Measured properties

compound, source, ordered moment [μB]
"BaCu2Si2O7 (Pnma, at 1.5 K, by neutron diffraction, on a single crystal, for Cu)", experimental, 0.15
"NdGaCo4 (P6/mmm, for Co, 2 K)", experimental, 1.1
"CaMn2Bi2 (P-3m1, at 5 K, by neutron diffraction, on a powder, for Mn)", experimental, 3.9
"ErH2 (Fm-3m, powder, for Er)", experimental, 2.8
"Fe2O3 (Ia-3, powder, for Fe, 10 K)", experimental, 4
"Fe2.9GeTe2 (P63/mmc, hexagonal layered, for Fe, 1.5 K)", experimental, 1.9
"LaNi3Mn2 (P6/mmm, powder, for Ni, 30 K)", experimental, 0.04
"CeMn2Si2 (I4/mmm, at 4 K, by neutron diffraction, on a powder, for Mn)", experimental, 2
"CeMnSi2 (Cmcm, give or take 0.15, at 2 K, by neutron diffraction, for Mn)", experimental, 2.2
"BaMnO3 (P63cm, at 1.7 K, by neutron diffraction, on a powder, for Mn)", experimental, 1.3
"NdCoPO (P4/nmm, powder, layered RMXO-type oxide, for Co)", experimental, 0.24
"Tb3NiSi2 (Pnma, polycrystal, for Tb, 1.5 K)", experimental, 9.1
"LaMn7O12 (C2/m, powder, monoclinic quadruple perovskite I2/m, for Mn, 1.5 K)", experimental, 3.9
"Cu4O3 (I41/amd, on Cu²⁺, the only magnetic site, by neutron diffraction, on a natural single crystal, for Cu)", experimental, 0.46
"Nd2CuO4 (I4/mmm, for Nd, 0.4 K)", experimental, 1.3
"HoAgSb2 (P4/nmm, powder, for Ho)", experimental, 6.5
"Mn3IrSi (P213, powder, for Mn, 10 K)", experimental, 3
"CsVI3 (P63/mmc, for V)", experimental, 1.6
"Na2PrO3 (Fddd, powder, beta, orthorhombic hyperhoneycomb, for Pr, 1.4 K)", experimental, 0.22
"Fe2O3 (Pna21, nanostructure, for Fe, 200 K)", experimental, 3.7
"Ce(MnGe)2 (I4/mmm, for Mn, 2 K)", experimental, 2.7
"MnO2 (P42/mnm, for Mn)", experimental, 2.3
"Li2IrO3 (C2/m, powder, for Ir, 5.9 K)", experimental, 0.4
"ZnCr2Se4 (I41/amd, powder, tetragonal distorted spinel, for Cr, 1.5 K)", experimental, 3
"CuMnSb (F-43m, cubic half-Heusler, for Mn)", experimental, 4
"HoCo2B2C (I4/mmm, for Ho)", experimental, 7.2
"UPt3 (P63/mmc, at the superconducting transition, by neutron diffraction, on a single crystal, for U)", experimental, 0.018
"In0.89Fe0.11Sb (F-43m, zinc blende, for Fe, 10 K)", experimental, 3.2
"AgF2 (Pbca, powder, for Ag)", experimental, 0.7
"Cr0.963V0.037 (Im-3m, for Cr, 5 K)", experimental, 0.017
"Co4Nb2O9 (P-3c1, at 5 K, by neutron diffraction, on a single crystal, for Co)", experimental, 2.8
"GdCuSn (P63mc, polycrystal, for Gd, 4 K)", experimental, 6